Band gap
- LiMgP: 2.43 eV
- lithium zinc nitride: 1.98 eV
- Li0.2Na0.8AsSe2: 1.57 eV
- Li2In2SiS6: 3.61 eV
- lithium triborate: 7.78 eV
- CsLi0.2W1.8O6: 3.5 eV